W3Si is a metal ($E_g$ = 0 eV).

The accepted value for the energy gap of Mo0.91W0.09Te2 is 0.98 eV.

The energy gap of W is 0 eV, as it is metallic.

The energy gap of W5Si3 is 0 eV, as it is metallic.